Ce₂C₃
Band gap: 0 eV

BaCeCuS₃
Band gap: 1.8 eV

Ce₅Rh₄
Band gap: 0 eV

CeAl₂
Band gap: 0 eV

Ce₂Rh₃Si₅
Band gap: 0 eV

CePt₃Si
Band gap: 0 eV